It takes approximately 1.7 eV to lift an electron across the band gap of Cu2ZnSn0.5Si0.5S4. Consider copper monoiodide, which has a band gap of 3.0 eV. LaNi4Cu is metallic, so its band gap is 0 eV. Cesium tribromocuprate(II) (CsCuBr3) is a semiconductor with a band gap of 1.8 eV.